Some typical values of the band-gap energy are 0 eV for Na(FeSb3)4, 0.9 eV for KSb, 2.83 eV for BiSnSbO6 and 0 eV for SbSn.